MnCdTe2 has a wider band gap (2.1 eV) than CdTe (1.48 eV). Take the band gap of Ca2CdAs2 to be 1.0 eV. Cu2CdGeS4 is a semiconductor with a band gap of approximately 2.05 eV. Cd2Ta2O7 possesses a band gap of 3.35 eV. The band gap of Cd0.99Be0.01Te is around 1.53 eV. Take the band gap of SrCdSnS4 to be 2.05 eV. With a band gap of about 1.8 eV, CdGeP2 is a semiconductor. Another example is CsCdBr3, with a band gap of 4.1 eV. How wide is the band gap in Cd4GeS6? It's 2.52 eV.